K₂V₃O₈
Band gap: 0.5 eV

UO₂
Band gap: 2.1 eV